What is the forbidden gap of ZrNb6? It has none, as it is a metal.

Nb2AlC has no forbidden gap: it is a metal.

Nb2O5's forbidden gap is approximately 3.4 eV.

NbPS is a metal (E_g = 0 eV).

What is the forbidden gap of NbMg2? It has none, as it is a metal.

Nb2CCl2 is a metal, with no forbidden gap.

E_g(FeNbO4) = 2.05 eV.

The forbidden gap of NbPRh is 0 eV, as it is metallic.

Ba2YNbO6 has a forbidden gap of about 3.8 eV.

Cu3NbS3.4Se0.6 exhibits a forbidden gap of 2.44 eV.